The bandgap is 6.39 eV in KZn2BO3Cl2, against 3.6 eV in KTa0.5Nb0.5O3.